Measured properties

Experiments find that Au2Bi (Fd-3m, cubic Laves phase, calorimetric) has a Debye temperature of 153 K.
Experiment gives PtSbS (P213, ceramic, ullmannite-type cubic, calorimetric) a Debye temperature of 256 K.